Consider NaSnP, which has a band gap of about 0.95 eV. The band gap of PbSnF4 is 3.5 eV.